Another example is CaCl2, with a gap of 10.5 eV.

Ca2NiOsO6 exhibits a gap of 0.33 eV.

How wide is the gap in CaAs3? It's 0.17 eV.

Consider Ca2SnO4, which has a gap of about 5.05 eV.